Some typical values of the energy gap are 9.0 eV for manganous fluoride and 1.0 eV for PrMnO3.